Some typical values of the energy gap are 0.1 eV for InAs0.4Sb0.6, 0 eV for NdOs₄As₁₂, 0.68 eV for GaAs0.2Sb0.8, 0.9 eV for Ga0.6In0.4As, 0.65 eV for KSnAs, 0 eV for YbNi₄As₂, 1.8 eV for Rb₇NbAs₄, 1.06 eV for LiAsSe₂, 0.3 eV for As and 1.65 eV for GaP0.2As0.8.